Q: What unit cell has been measured for AuSn (P63/mmc, NiAs-type hexagonal)?
A: a = 4.322 Å, c = 5.523 Å.

Task: give the experimental result for Nd5Mo3O16 (Pn-3n).
Answer: unit cell a = 10.99 Å, 13.83 Å³ per atom

Task: give the experimental result for Cs2TcF6 (P-3m1, 200 K).
Answer: unit cell a = 6.24 Å, c = 4.98 Å, 18.66 Å³ per atom

Q: What unit cell has been measured for LaMn2Si2 (I4/mmm)?
A: a = 4.108 Å, c = 10.685 Å, 18.03 Å³ per atom.

Task: give the experimental result for SmGa1.01Si0.99 (I41/amd, 120 K).
Answer: unit cell c = 14.209 Å

Q: What unit cell has been measured for Na3.4Zr2Si2.4P0.6O12 (C2/c, powder, monoclinic NASICON, C2/c setting, 298 K)?
A: a = 15.684 Å, b = 9.049 Å, c = 9.232 Å.

Q: What unit cell has been measured for Ba3Zr2S7 (I4/mmm, 295 K)?
A: a = 4.998 Å, c = 25.502 Å.

Q: What unit cell has been measured for Li0.935Na0.065MnO2 (C2/m)?
A: a = 5.431 Å, b = 2.809 Å, c = 5.39 Å.

Q: What unit cell has been measured for Cs2NaYF6 (Fm-3m, powder)?
A: a = 9.075 Å.

Q: What unit cell has been measured for C18H14N4O6Zn (P-1, 296 K)?
A: 9.82 Å³ per atom.

Q: What unit cell has been measured for Na3YCl6 (R-3)?
A: a = 6.973 Å, c = 18.684 Å.

Task: give the experimental result for NaLi2BO3 (P21/c).
Answer: unit cell 9.78 Å³ per atom

Q: What unit cell has been measured for C5H7O2Br (P212121, 100 K)?
A: a = 4.314 Å, b = 11.327 Å, c = 12.558 Å, 10.23 Å³ per atom.

Q: What unit cell has been measured for Na2Co2TeO6 (C2/m, powder, 295 K)?
A: a = 5.332 Å, b = 9.208 Å, c = 5.807 Å.

Task: give the experimental result for Mn3AgN0.88 (Pm-3m, 295 K).
Answer: unit cell a = 4.022 Å

Q: What unit cell has been measured for K2TeBr1.2I4.8 (P21/c)?
A: a = 7.91 Å, b = 8.07 Å, c = 13.77 Å.

Q: What unit cell has been measured for URhIn5 (P4/mmm, tetragonal HoCoGa5-type)?
A: a = 4.621 Å, c = 7.423 Å.

Task: give the experimental result for Zr0.9985Ti0.0015O2 (P21/c, doped, monoclinic baddeleyite).
Answer: unit cell a = 5.149 Å, b = 5.201 Å

Task: give the experimental result for CaHCl (P4/nmm, powder).
Answer: unit cell c = 6.837 Å

Q: What unit cell has been measured for Cs4O6 (I-43d, powder, cubic Pu2C3 type)?
A: a = 9.846 Å.

Q: What unit cell has been measured for C10H4Cl2N2S (P-1, 299 K)?
A: 13.25 Å³ per atom.

Q: What unit cell has been measured for SmOs4Sb12 (Im-3)?
A: a = 9.301 Å.

Q: What unit cell has been measured for CH (P-1, 90 K)?
A: 9.45 Å³ per atom.

Q: What unit cell has been measured for V4Ag2O11 (C2/m)?
A: a = 15.48 Å, b = 3.582 Å, c = 9.537 Å.

Task: give the experimental result for AgCoO2.058 (P63/mmc, 293 K).
Answer: unit cell a = 2.871 Å, c = 12.222 Å

Task: give the experimental result for MgTi2ZnO6 (R-3).
Answer: unit cell a = 5.06 Å, c = 13.89 Å

Q: What unit cell has been measured for Zn3P3C6N2O12 (P212121, 298 K)?
A: a = 8.263 Å, b = 11.095 Å, c = 16.413 Å, 14.47 Å³ per atom.

Task: give the experimental result for ScIr (Pm-3m).
Answer: unit cell a = 3.206 Å

Task: give the experimental result for Ba2Cd2As3 (C2/m, 170 K).
Answer: unit cell 28.50 Å³ per atom

Q: What unit cell has been measured for Ba2Nb5O9 (P4/mmm)?
A: a = 4.171 Å, c = 12.226 Å, 13.29 Å³ per atom.

Q: What unit cell has been measured for Cs2NiH12Se2O14 (P21/c, 293 K)?
A: 12.25 Å³ per atom.

Task: give the experimental result for Cs3As5O9 (P31m).
Answer: unit cell a = 8.455 Å, c = 6.026 Å